Ir2Y3 is a metallic conductor, and has no band gap.

CeIr3B2 is a metallic conductor, and has no band gap.

For IrP2, the band gap is approximately 1.1 eV.

IrSn2 is a metal, with no band gap.

LaIrP is metallic, so its band gap is 0 eV.

The band gap of TaIrSn is 2.4 eV.